Experimental results

| compound | Curie-Weiss temperature [K], experimental |
|---|---|
| ErGeRh (Pnma, from a Curie–Weiss fit, on a polycrystal, for Er) | -9.6 |
| FeCl3 (R-3, from the magnetic susceptibility, on a single crystal) | -17 |
| Mn2Mo3O8 (P63mc, from the magnetic susceptibility, on a polycrystal, for Mn) | -132.5 |
| EuRh2Si2 (I4/mmm, in the basal plane, for a field along a, from a Curie–Weiss fit to susceptibility, on a single crystal, for Eu) | 24 |
| GdRu2Si2 (I4/mmm, from the magnetic susceptibility, on a polycrystal, for Gd) | 41.6 |
| Ni3Sb4U3 (I-43d, for U) | -99 |
| TbMg2Cu9 (P63/mmc, a mean over directions, from the magnetic susceptibility, on a single crystal) | 5 |
| Gd2Zr2O7 (Fd-3m) | -7.7 |
| TmAgGe (P-62m, along c, from the magnetic susceptibility, on a single crystal) | -76.3 |
| CoRh2O4 (Fd-3m, from the magnetic susceptibility, on a polycrystal, for Co) | -35.8 |
| EuCuBi (P63/mmc, along c, from a Curie–Weiss fit, on a single crystal, for Eu) | -11.2 |
| Dy2CoGa8 (P4/mmm, along a, with the field along [100], from the magnetic susceptibility, on a single crystal, for Dy) | -45 |
| La2NaOsO6 (P21/c, from the magnetic susceptibility) | -74 |
| Ta2FeO6 (P42/mnm, roughly, from the magnetic susceptibility, on a single crystal) | -8.3 |
| YbBiPt (F-43m, fitted between 10 and 300 K, from the magnetic susceptibility, on a single crystal) | -2.3 |
| KCrO2 (R-3m, from the magnetic susceptibility) | -220 |
| Tb3NiSi2 (Pnma, from a Curie–Weiss fit, on a polycrystal, for Tb) | 127 |
| CeFeGe3 (I4mm, on a polycrystal, for Ce) | -92 |
| LiLa2MoO6 (P21/c, from the Curie regime above about 150 K, from the magnetic susceptibility) | -45 |
| GdBiPt (F-43m, from the magnetic susceptibility) | -31.5 |
| NiAg2O2 (R-3m, from a fit above the structural transition at 260 K, from the magnetic susceptibility, on a powder) | 10 |
| CrBr3 (R-3, along c, from the magnetic susceptibility, on a single crystal) | 49.7 |
| EuCr2As2 (I4/mmm, along c, from the magnetic susceptibility, on a single crystal, for Eu) | 22 |
| Mn(IO3)2 (P21, by magnetic susceptibility, on a powder) | -10.2 |